As measured, TiSi2 (Fddd) is found to have an elastic constant C23 of 38 GPa.